| Crystal | Band gap (eV) |
|---|---|
| C8H22N2OBi2I8 | 1.91 |
| Cs2NaYI6 | 3.65 |
| SnI2 | 2.4 |
| Rb2TeI6 | 1.43 |
| SnI2(O3F)2 | 4.08 |
| NaI | 5.9 |
| BiTeI | 0.38 |
| Ag0.65Bi0.45I2 | 1.5 |
| CsI3 | 1.79 |
| Sn2SbS2I3 | 1.5 |